Laboratory data

MgHN (P6/m, 300 K) was studied experimentally, and its unit cell equals a = 11.58 Å, c = 3.681 Å, 11.87 Å³ per atom. KSbWO6 (Fd-3m) was studied experimentally, and its unit cell equals a = 10.238 Å. Sn4Se3S5 (P-3m1) was studied experimentally, and its unit cell equals a = 3.73 Å. Na2Cu(CO3)2 (P21/c, powder) was studied experimentally, and its unit cell equals a = 5.645 Å, c = 6.171 Å. As measured, CrSi2 (P6222, hexagonal C40) is found to have a unit cell of a = 4.432 Å, c = 6.365 Å. As measured, Dy2CuGe4O12 (P-1) is found to have a unit cell of 13.24 Å³ per atom. La4Mg7Ge6 (C2/m, 296 K) was studied experimentally, and its unit cell equals 23.76 Å³ per atom. As measured, PuB2C (R-3m, ThB2C-type rhombohedral, hexagonal setting, 295 K) is found to have a unit cell of a = 6.509 Å, c = 10.818 Å. C12H8CoN10 (C2/m, 293 K) was studied experimentally, and its unit cell equals 12.21 Å³ per atom. As measured, Lu2Se3 (Fddd) is found to have a unit cell of a = 7.981 Å. ScSe (Fm-3m) was studied experimentally, and its unit cell equals a = 5.437 Å, 20.09 Å³ per atom. Ca2Pt3Ga (R-3m) was studied experimentally, and its unit cell equals c = 12.388 Å. As measured, Al2CoO4 (Fd-3m, powder) is found to have a unit cell of a = 8.103 Å. TiC0.5N0.5 (Fm-3m, 94.3% dense) was studied experimentally, and its unit cell equals a = 4.275 Å. RbAg5Se3 (P4/nbm) was studied experimentally, and its unit cell equals a = 6.081 Å, c = 11.112 Å, 22.83 Å³ per atom. Na2BiAu (Cmcm) was studied experimentally, and its unit cell equals c = 5.849 Å.